The forbidden gap of Rh2Te is 0 eV, as it is metallic.

Ce2Rh3Si5 is a metal (Eg = 0 eV).